Ca₅MnPb₃ is a metal ($E_g$ = 0 eV).

Zn0.9Mn0.1Ga2Se4 is a semiconductor with a bandgap of 2.34 eV.